Band gap
- PbHfO₃: 3.4 eV
- Ba₅Nb₄O₁₅: 3.8 eV
- NdFeO₃: 2.06 eV
- Co0.6Zn0.4Fe2O4: 1.32 eV